The valence and conduction bands of YAG (Y₃Al₅O₁₂) are separated by around 6.5 eV.

Al0.2Ga1.8O3 is characterized by a band gap of 4.79 eV.

Another example is calcium aluminum silicon nitride (CaAlSiN₃), with a band gap of around 4.91 eV.

The conduction band of Al₂Ru lies about 0.3 eV above its valence band.

The band gap of TaAl is 0 eV, as it is metallic.

Al₂SiO₅ is an insulator. Its band gap is 9.4 eV.